| Crystal | E_g (eV) |
|---|---|
| Cd4P2Cl3 | 2.21 |
| Sr2CdGe2OS6 | 3.13 |
| CdHgC4(SN)4 | 3.27 |
| Cd3PCl3 | 2.7 |